Table 1. Band gap of some solids
Material	$E_g$ (eV)
Bi₃Fe	0
iron diarsenide	0.2
FePSe₃	1.3
ferric vanadate	2.1
FeNiSb₆	0.16
BaFe₂S₃	0.16